The valence and conduction bands of AuTeI are separated by 0.9 eV. Eg(RbAu(IO3)4) = 2.5 eV. With a band gap of 1.6 eV, Cs2Au2Br6 is a semiconductor. What is the band gap of Au0.5Pt0.5? It has none, as it is a metal.